[lab-measured] TmZn (Pm-3m, 300 K): elastic constant C12 = 55.23 GPa